Mg3Sb1.2Bi0.8 is characterized by a bandgap of 0.24 eV.

With a bandgap of about 2.02 eV, Mg2GeSe4 is a semiconductor.

Hg2Mg is a metallic conductor, and has no bandgap.

Another example is CaMg2N2, with a bandgap of 3.2 eV.

Ca0.999Eu0.001MgSi2O6 (E_g = 7.9 eV) is an insulator.

Cs2MgSn3Se8 is a semiconductor whose bandgap is about 1.92 eV.

MgTe is known to have a bandgap of approximately 3.5 eV.

MgTi2(PO5)2 is a wide-gap material whose bandgap is approximately 3.37 eV.

E_g(MgEr2S4) = 2.38 eV.

The valence and conduction bands of Mg3P2 are separated by approximately 1.6 eV.